Laboratory data

Measurements on CuH9C4SCl (P21/c, 250 K) yield a unit cell of 9.82 Å³ per atom.
By experiment, one obtains for C3H4O2 (P21/c, 298 K) a unit cell of 9.22 Å³ per atom.
Measurements on Si6Cl10O7 (P21/m, 203 K) yield a unit cell of 22.41 Å³ per atom.
By experiment, one obtains for Ca3Ga2Si3O12 (Ia-3d) a unit cell of a = 12.02 Å, 10.85 Å³ per atom.
Measurements on H10SN2O4 (P21/c) yield a unit cell of 9.20 Å³ per atom.
Measurements on Na (Im-3m, 293 K) yield a unit cell of a = 4.291 Å, 39.49 Å³ per atom.
By experiment, one obtains for FeGe2 (I4/mcm) a unit cell of a = 5.899 Å, c = 4.941 Å.
By experiment, one obtains for PrLiGe2 (Pnma, 200 K) a unit cell of b = 3.951 Å.
By experiment, one obtains for PrSn3 (Pm-3m) a unit cell of a = 4.716 Å, 26.22 Å³ per atom.
Measurements on KCa9MnP7O28 (R3c) yield a unit cell of a = 10.418 Å, c = 37.009 Å, 12.60 Å³ per atom.
By experiment, one obtains for Lu2Ge2O7 (P43212) a unit cell of a = 6.728 Å, c = 12.225 Å.
By experiment, one obtains for MgNi (P4/mmm) a unit cell of a = 2.997 Å, c = 3.166 Å.